Cd0.9Be0.1Te (Eg = 1.72 eV) is a semiconductor. Li2CdGeS4 is characterized by a bandgap of 3.15 eV. Cd(InTe2)2 is known to have a bandgap of 1.15 eV. Cesium cadmium tribromide (CsCdBr3) possesses a bandgap of 4.1 eV. Consider ZnCd3O4, which has a bandgap of about 2.8 eV. Take the bandgap of Al2CdSe4 to be 2.95 eV.